TiSnO3 is a semiconductor. Its forbidden gap is about 1.82 eV. Tl2SnS3 is known to have a forbidden gap of 1.44 eV. The conduction band of Tl2Sn(AsSe3)2 lies 1.08 eV above its valence band. ScPd2Sn is a metal ($E_g$ = 0 eV).